| Crystal | Energy gap (eV) |
|---|---|
| Ga0.4In1.6Se3 | 2.04 |
| SrGeOSe2 | 3.16 |
| RbPAuSe3 | 1.95 |
| Tl2In2SeS3 | 2.19 |
| K4Hf3Se14 | 2.02 |
| Nb2PdSe5 | 0 |
| Tl2SiSe3 | 2.1 |
| Pd2Se | 0 |
| Na6ZnSe4 | 3.0 |
| Cs2ZnSn3Se8 | 2.12 |